Reported measurements

| formula | refractive index, measured |
|---|---|
| In2O3 (Ia-3, at 589.3 nm) | 2.1 |
| ZrSiO4 (I41/amd, at 589 nm, in the basal plane) | 1.9 |